Measured properties

- Rb2AgAs3Se6 (P21/c): unit cell (experimental) 29.3 Å³ per atom
- MgH4C2O6 (Fddd, 290 K): unit cell (experimental) a = 5.39 Å, b = 12.69 Å, c = 15.4 Å, 10.1 Å³ per atom
- CeB2Rh3 (P6/mmm): unit cell (experimental) a = 5.47 Å, c = 3.08 Å, 13.3 Å³ per atom
- Rb3Ta2AsS11 (Cc, 100 K): unit cell (experimental) 25.7 Å³ per atom
- LaAl2BOs2 (P4/mmm): unit cell (experimental) a = 4.21 Å, c = 5.63 Å
- K2OsBr6 (P4/mnc, powder, 210 K): unit cell (experimental) a = 7.24 Å, c = 10.38 Å
- NaC5P2O11N2H17 (P-1, 193 K): unit cell (experimental) 9.0 Å³ per atom
- C11H14O3 (P1, 293 K): unit cell (experimental) 8.7 Å³ per atom